Experimental results

Q: What unit cell has been measured for K3Al2As3O12 (Pna21, 100 K)?
A: a = 8.794 Å, b = 17.44 Å, c = 8.661 Å, 16.60 Å³ per atom.

Q: What unit cell has been measured for Ta0.9014W0.0986 (Im-3m)?
A: a = 3.292 Å.

Task: give the experimental result for Tm2NiAs2 (P63mc).
Answer: unit cell a = 4.084 Å

Q: What unit cell has been measured for KEuPS4 (Pnma, 168 K)?
A: a = 16.782 Å, b = 6.614 Å, c = 6.514 Å, 25.82 Å³ per atom.

Task: give the experimental result for Ga2Pd5 (Pnma).
Answer: unit cell a = 5.485 Å, b = 4.083 Å, c = 18.369 Å, 14.69 Å³ per atom

Q: What unit cell has been measured for Mg2B4Ru5 (Pbam)?
A: a = 8.376 Å, b = 10 Å, c = 2.954 Å, 11.25 Å³ per atom.

Task: give the experimental result for Y2MgNi1.90 (P4/mbm).
Answer: unit cell a = 7.405 Å, c = 3.725 Å

Q: What unit cell has been measured for NaH9C4O7 (P-1, 15 K)?
A: 9.43 Å³ per atom.

Q: What unit cell has been measured for Nd(BO2)3 (C2/c)?
A: b = 8.082 Å.

Q: What unit cell has been measured for NbIr (P4/mmm)?
A: a = 2.848 Å, c = 3.863 Å, 15.67 Å³ per atom.

Task: give the experimental result for C5H3NO2Se (P21/c, 293 K).
Answer: unit cell 12.38 Å³ per atom

Q: What unit cell has been measured for Ca4NbGaO8 (P21/c, 298 K)?
A: 13.39 Å³ per atom.

Q: What unit cell has been measured for C20H19NO4S (P1, 153 K)?
A: 9.92 Å³ per atom.

Q: What unit cell has been measured for HoZrSb (I4/mmm, powder)?
A: a = 4.201 Å.

Task: give the experimental result for C20H8N2S4 (P21, 298 K).
Answer: unit cell b = 4.825 Å

Q: What unit cell has been measured for Y3ReO8 (P21/c)?
A: 12.09 Å³ per atom.